The energy gap of OsMo is 0 eV, as it is metallic. Take the energy gap of calcium gadolinium aluminum oxide to be 4.5 eV. Gadolinium orthoferrite is a semiconductor. Its energy gap is 2.21 eV. Gd2TiZnO6 is a wide-gap material whose energy gap is around 3.8 eV. What is the energy gap of Pr2TeO2? It is 2.6 eV. Ca5(PO4)2(SiO4) (Eg = 5.16 eV) is an insulator. The valence and conduction bands of samarium tantalate are separated by 3.68 eV. For Pb2BO3Br, Eg = 3.33 eV. Ga2O3 (β) exhibits an energy gap of 4.85 eV. Eg(Pu2TeO2) = 0.65 eV.